The band gap is 0.9 eV for AgAsSe₂, 1.4 eV for AgBi(PSe₃)₂, 3.86 eV for Ag₂SO₄ and 3.18 eV for AgYSiS₄.